CuSm3GeS7
Bandgap: 2.29 eV

SmSF
Bandgap: 2.53 eV

SmInO3
Bandgap: 4.12 eV

Sm2CuO4
Bandgap: 1.2 eV

SnO
Bandgap: 0.7 eV

SnTe(PbSe)4
Bandgap: 0.14 eV